| Crystal | E_g (eV) |
|---|---|
| Ti0.95Sb0.05O2 | 3.1 |
| MgTi(NiSb)2 | 0.22 |
| barium tetratitanate | 3.7 |
| Ti2Nb | 0 |
| Ti2AlN | 0 |
| LiCu3TiTe4 | 1.34 |